Zn2Mo3O8 (P63mc, powder, 200 K): Fraction of the octahedral (6-fold) Zn sites occupied by Mn when nominally half of all Zn is replaced by Mn (MnZnMo3O8, quenched from 1073 K); Mn prefers this site to the tetrahedral one | measured | value 0.696 1
SrHfO3 (Pnma, powder): Ratio of the (Sr,Ba)O12 polyhedron's volume to the HfO6 octahedron's at room temperature with 20% of Sr replaced by Ba, still Pbnm: 4.81(3), up from 4.719(8) in undoped SrHfO3. A higher ratio means less octahedral tilting, and 5 is the untilted cubic limit | measured | value 4.81 1
CaO (Fm-3m): isothermal Anderson-Grüneisen parameter δT = dln(thermal expansion coefficient)/dln(volume) (positive where compression lowers the expansion coefficient), as one mean over a wide range of temperature, from the bulk modulus's measured fall on heating | measured | value 5.06 1
Ru (P63/mmc, powder, hcp, 300 K): K0', Rydberg-Vinet EoS | measured | value 4.4 1